Sr2F2Bi0.667S2 is characterized by a band gap of 1.85 eV. The accepted value for the band gap of CeV₂BiO₈ is around 1.69 eV.